Experimental results

According to lab measurements, Pb0.98In0.02Te (Fm-3m, nanostructure) has a unit cell of a = 6.441 Å.